The band gap of Th₃As₄ is approximately 0.43 eV. E_g(NaAsSe₂) = 1.87 eV. E_g(Mn₂As₄H₃₂S₁₆N₈) = 2.31 eV. It takes approximately 0.78 eV to lift an electron across the band gap of iron arsenic sulfide (FeAsS). For Ga0.878In0.122As0.113Sb0.887, the band gap is 0.58 eV. BaCo₂As₂ is a metallic conductor, and has no band gap.